Band gap
- Cs₂NaInCl₆: 4.9 eV
- Nb₅Ga₃: 0 eV
- Nb₅GaSn₂: 0 eV
- LiBi₄Nb₃O₁₄: 3.0 eV
- OsNb₃: 0 eV
- Bi₃TiNbO₉: 3.1 eV
- KTa0.5Nb0.5O3: 3.6 eV
- Nb₃O₇F: 3.39 eV
- MgNb₂O₆: 4.2 eV
- MnNb₃S₆: 0 eV